Band gap
- magnesium silver antimonide (MgAgSb): 0.16 eV
- AgMnO₂: 1.43 eV
- Cs₂AgF₄: 2.2 eV
- Cs₂AgTlBr₆: 0.95 eV
- AgGaSnSe₄: 1.7 eV
- silver antimony sulfide (AgSbS₂): 1.72 eV
- AgTlS₂: 1.1 eV
- silver orthoarsenate (Ag₃AsO₄): 1.55 eV
- CsZnAgS₂: 2.12 eV
- CsAgCl₂: 4.17 eV